Experiment gives HgSe (F-43m) a spin orbit splitting of 0.38 eV.